How wide is the bandgap in gallium(III) telluride (Ga₂Te₃)? It's 1.1 eV.

Consider AgIn₅Te₈ (alloy), which has a bandgap of approximately 0.99 eV.